KPb2C2O6F
Energy gap: 3.9 eV

Pb2.2Sn0.8O4
Energy gap: 2.5 eV

PdSb2
Energy gap: 0 eV

ErPdSb
Energy gap: 0.28 eV

K2PdBr4
Energy gap: 1.82 eV

GePdYb
Energy gap: 0 eV